CuBS2 is characterized by a forbidden gap of 3.61 eV. Another example is Ga4B2O9, with a forbidden gap of 4.46 eV.